Consider Ni3TeO6, which has a bandgap of 2.6 eV. How wide is the bandgap in MoTe2? It's 1.0 eV. Consider MnCdTe2, which has a bandgap of 2.1 eV. The conduction band of CsZnHoTe3 lies 2.12 eV above its valence band.